Uranium beryllide has a band gap of 0 eV. It is a metal.

URhIn₅ is a metal, with no band gap.

For UFe₄P₁₂, the band gap is about 0.05 eV.

FeGa₅U is a metal, with no band gap.

UIr₂Si₂ has no band gap: it is a metal.

UCu₂Sn is metallic, so its band gap is 0 eV.